Values from experiment

composition	unit cell (measured)
In2Si2O7 (Fd-3m, powder)	a = 9.41 Å
Pr2Pb2O7 (Fd-3m, powder)	a = 10.87 Å
BaSi2B2O8 (Pnma)	a = 8.14 Å, b = 8.18 Å, c = 9.04 Å, 11.6 Å³ per atom
NaNbO3 (Pmc21)	a = 7.86 Å, b = 5.63 Å, c = 5.55 Å, 12.3 Å³ per atom
RbGeSe3 (Pna21, 293 K)	a = 14.87 Å, b = 13.8 Å, c = 12.45 Å, 31.9 Å³ per atom
TaAgP4O13 (P212121)	a = 7.07 Å, b = 8.26 Å, c = 17.41 Å, 13.4 Å³ per atom
C22H18Cl2N2Pd (P-1, 200 K)	a = 6.59 Å, b = 7.31 Å, c = 10.72 Å
EuFe2As1.48P0.52 (I4/mmm, 300 K)	a = 3.89 Å, c = 11.87 Å